SnS1.76Se0.24 possesses a bandgap of 1.95 eV.

What is the bandgap of Na₂GeSe₃? It is 2.6 eV.

CuGa0.95In0.05Se2 is a semiconductor with a bandgap of 1.65 eV.

Ba₃Ta₂Se₉ possesses a bandgap of 1.6 eV.

How wide is the bandgap in Cs₂SnAs₂Se₉? It's 1.45 eV.

How wide is the bandgap in Zn₅CdSe₆? It's around 2.43 eV.

Consider Cs₂ZnGe₃Se₈, which has a bandgap of around 2.31 eV.

TlSbSe₂'s bandgap is 0.82 eV.

Tb₄Ti(SeO)₄'s bandgap is around 0.33 eV.

ZnSc₂Se₄ is known to have a bandgap of 1.35 eV.